The band gap in Cu2GeS3 amounts to 1.59 eV. Eg(YCuTe2) = 0.6 eV. Another example is Cs3Cu2I5, with a band gap of approximately 3.8 eV. Consider CuSeO3, which has a band gap of about 3.9 eV. Consider Cu0.75Ag0.2InTe2, which has a band gap of about 0.93 eV. For CuN3, Eg = 4.17 eV.